Experimental results

According to lab measurements, MnSn2 (I4/mcm, for Mn) has an ordered moment of 2.33 μB.

According to lab measurements, LuMnO3 (Pnma, powder, for Mn, 8 K) has an ordered moment of 3.37 μB.

In the laboratory, Co3O4 (Fd-3m, normal spinel, for Co) shows an ordered moment of 3.02 μB.

According to lab measurements, NpGa3 (Pm-3m, for Np) has an ordered moment of 1.5 μB.

In the laboratory, Sr2ErRuO6 (P21/c, at 4.2 K, by neutron diffraction, for Er) shows an ordered moment of 4.59 μB.

According to lab measurements, Cu2Te2Br2O5 (P-4, powder, for Cu, 2 K) has an ordered moment of 0.478 μB.

According to lab measurements, NdCrO4 (I41/amd, powder, for Nd, 2 K) has an ordered moment of 0.62 μB.

In the laboratory, URhIn5 (P4/mmm, for U) shows an ordered moment of 1.65 μB.